With a forbidden gap of 1.28 eV, YMnO3 is a semiconductor. What is the forbidden gap of Li3SrMnN3? It is approximately 1.11 eV.